AgAs2La is a metal, with no gap. For Pb9As4S15, the gap is about 1.6 eV. InAs0.66P0.34's gap is around 0.7 eV. Pb2As2S5's gap is around 1.64 eV.